| Compound | $E_g$ (eV) |
|---|---|
| Cd0.56Mg0.44Se | 2.7 |
| cadmium gallium oxide (CdGa2O4) | 3.5 |